ZnSe0.5Te0.5 exhibits a band gap of 2.3 eV.

For TeO3, Eg = 3.25 eV.